LiFeP₂O₇ ($E_g$ = 2.58 eV) is a semiconductor. The valence and conduction bands of Li₄P₂S₆ are separated by 3.74 eV.